formula & method & volume change on melting [%] \\
\hline
Ar (Fm-3m) & experiment & 14.4 \\